$E_g$(K2Ce(PO4)2) = 2.46 eV. The band gap in Cs2SnP2Se6 amounts to approximately 2.06 eV.